In2S3 (E_g = 2.0 eV) is a semiconductor.

With a forbidden gap of 1.26 eV, Cu2GeS1.2Se1.8 is a semiconductor.

The forbidden gap is 2.5 eV in Zn0.07Cd0.93S, against 2.38 eV in K2Na2Sn3S8.

Consider SnS0.1Se0.9, which has a forbidden gap of 0.86 eV.

It takes 1.68 eV to lift an electron across the forbidden gap of ZrS2.